Laboratory data

Cu2HgGeS4 (I-42m, powder) was studied experimentally, and its unit cell equals a = 5.48 Å, c = 10.532 Å.
As measured, Li2O (Fm-3m, 300 K) is found to have a unit cell of a = 4.61 Å.
As measured, CuSnPd2 (Pmmm) is found to have a unit cell of a = 3.94 Å.
As measured, Fe2CuGa (F-43m, polycrystal, 295 K) is found to have a unit cell of a = 5.86 Å.
SmF3 (P6322) was studied experimentally, and its unit cell equals a = 6.98 Å, c = 7.15 Å, 12.57 Å³ per atom.
As measured, FeNiGe (P63/mmc, powder) is found to have a unit cell of a = 4.02 Å, c = 5.08 Å.
Y2GeO5 (C2/c, powder, 300 K) was studied experimentally, and its unit cell equals c = 10.471 Å.
Er3Ni2In4 (P-6, powder) was studied experimentally, and its unit cell equals a = 7.679 Å, c = 3.703 Å.
As measured, C8H20N14Ni (P-1, 293 K) is found to have a unit cell of 8.55 Å³ per atom.
UCoGe (Pnma, powder, orthorhombic TiNiSi type, Pnma setting, 300 K) was studied experimentally, and its unit cell equals a = 6.845 Å, b = 4.206 Å, c = 7.222 Å.
Lu2Ni3B6 (Cmmm) was studied experimentally, and its unit cell equals a = 7.63 Å, b = 8.625 Å, c = 3.439 Å, 10.29 Å³ per atom.
As measured, C10H8N2S (P-1, 120 K) is found to have a unit cell of a = 5.628 Å, b = 8.359 Å, c = 10.3 Å.
V3Sb (Pm-3n, polycrystal) was studied experimentally, and its unit cell equals a = 4.938 Å.
As measured, NaScSi2O6 (C2/c, 298 K) is found to have a unit cell of 11.38 Å³ per atom.
Ba5B4O10F2 (C2/c) was studied experimentally, and its unit cell equals 15.02 Å³ per atom.
CuHgSBr (Pbam) was studied experimentally, and its unit cell equals a = 10.037 Å, b = 18.336 Å, c = 4.124 Å, 23.72 Å³ per atom.